TiSi2 (Fddd, powder): Linear modulus -c dP/dc of the c axis (8.55 A) of C54 TiSi2 under hydrostatic pressure, the inverse of its linear compressibility (positive: the axis shortens under pressure) | measured | value 5.59 Mbar
Ir (Fm-3m, powder): Pressure up to which Ir was seen to stay fcc, with no phase transition or distortion, under quasi-hydrostatic compression (the highest pressure reached, so a lower bound on the stability range and not a transition pressure) | measured | value 1.4 Mbar